Consider C₂₄H₂₆N₂O₂S₂, which has a band gap of about 2.74 eV. Consider Hg(CNO)₂, which has a band gap of about 4.4 eV. Al₄SiC₄ has a band gap of 2.5 eV. NaH₄C₃N₃O₄'s band gap is about 5.06 eV.